| Compound | Energy gap (eV) |
|---|---|
| CaMgSi | 0.26 |
| GdSi2 | 0 |
| Ba1.9Eu0.1MgSi2O7 | 6.89 |
| Na2Ba6Si46 | 0 |
| Ag2In2SiSe6 | 1.68 |
| CrSi | 0 |